The forbidden gap is 1.3 eV for SrP2, 2.39 eV for KAgPSe3, 0.68 eV for EuMn2P2 and 0 eV for La(FeP)2.